Strontium orthoplumbate exhibits a band gap of about 1.75 eV. Dodecacalcium hepta-aluminate (Ca12Al14O33) is characterized by a band gap of about 7.0 eV. The band gap of AlSnBO4 is around 3.73 eV. How wide is the band gap in La2Mn2Se2O3? It's around 1.38 eV. Consider Cu(OH)Cl, which has a band gap of about 2.4 eV. What is the band gap of silver(I) iodate? It is 3.4 eV. Consider gadolinium stannate, which has a band gap of around 4.9 eV. Another example is bismuthyl iodide, with a band gap of 1.79 eV. For Zn2In2O5, the band gap is approximately 2.9 eV. The band gap in SrGeO3 (Pm-3m) amounts to 2.7 eV.